UPdIn is a metallic conductor, and has no band gap. Consider Ba3In2O6, which has a band gap of approximately 2.8 eV. Take the band gap of indium fluoride (InF3) to be 8.2 eV. For CuGa0.95In0.05Se2, Eg = 1.65 eV. What is the band gap of Ga0.2In0.8Sb? It is 0.23 eV. Al0.25Ga0.25In0.5P is known to have a band gap of about 2.25 eV. In0.7Ga0.3As is a semiconductor whose band gap is 0.58 eV. Silver indium telluride (AgInTe2) is characterized by a band gap of around 0.96 eV. For barium indium oxide, the band gap is approximately 2.94 eV. It takes approximately 1.13 eV to lift an electron across the band gap of CuGa0.25In0.75Se2.